Table 9. Band-gap energy of some solids
Material	Eg (eV)
LaNbO₄	4.35
La₂O₂SO₄	5.3
Lu₃NbO₇	3.8
BaV₂SeO₈	2.13